Bandgap
- K2HC3N3O3: 4.94 eV
- MnCN2: 3.4 eV
- Y2C2Cl2: 0 eV
- Na2FeH4C5(N2O)3: 2.45 eV
- Pu2C3: 0 eV
- C8Cs: 0 eV